The band gap of RbH is approximately 4.91 eV.

Rb₂ZrCl₄Br₂ is a wide-gap material. Its band gap is 3.78 eV.

The valence and conduction bands of RbPb₂Cl₂Br₃ are separated by about 3.62 eV.

How wide is the band gap in RbNdTa₂O₇? It's about 4.54 eV.

Rb₂TeI₆ is a semiconductor. Its band gap is approximately 1.43 eV.

PuRu₂ is metallic, so its band gap is 0 eV.

PuS has a band gap of 0.24 eV.

Pu₃S₄ has a band gap of about 0.5 eV.

PuPt₂In₇ is metallic, so its band gap is 0 eV.

PuRh₃ has a band gap of 0 eV. It is a metal.